The accepted value for the bandgap of Zn2InGaO5 is about 3.23 eV.

The bandgap of YInO3 is 3.8 eV.

LaPO4 is an insulator whose bandgap is 8.7 eV.

How wide is the bandgap in Ba2ZrTiO6? It's 3.3 eV.